Ru2Zr has no band gap: it is a metal.

Ru2Ge3 (high-temperature) exhibits a band gap of about 0.34 eV.

NbRu3 is a metal (E_g = 0 eV).

URu4B4 is a metallic conductor, and has no band gap.

What is the band gap of Al2Ru? It is 0.3 eV.

Ru2Y is a metal, with no band gap.